In0.99Ga0.01As is known to have an energy gap of 0.41 eV.

PrZnAsO (E_g = 1.9 eV) is a semiconductor.

Ag₃AsS₃ is a semiconductor whose energy gap is approximately 2.0 eV.

As0.72P0.28 (E_g = 0.17 eV) is a narrow-gap material.

What is the energy gap of UAs? It has none, as it is a metal.

Ar possesses an energy gap of about 14.2 eV.

Ce₃Al is metallic, so its energy gap is 0 eV.

Consider BaAl₂B₂O₇, which has an energy gap of about 6.19 eV.

For AlMo₃, the energy gap is zero.

BeAl₂O₄ possesses an energy gap of 9.0 eV.